Table 4. Band gap of some solids
Material	$E_g$ (eV)
SrNdCuS3	1.94
BaGdCuSe3	1.96